Laboratory data

- AlAs (F-43m, 12 K): Linear coefficient of the indirect Gamma-X gap of AlxGa1-xAs in the Al fraction x, in the fit Eg = 1.988 + 0.207x + 0.055x^2 eV to layers with 0.38 < x < 0.81 at 12 K; positive means that the gap rises with Al, so replacing Al by Ga lowers it: value (experimental) 0.207 eV per unit Al fraction